Measured properties

CeAgSb2 (P4/nmm, in the basal plane, up to 300 K, from a Curie–Weiss fit, on a single crystal) by measurement -> effective paramagnetic moment 2.48 μB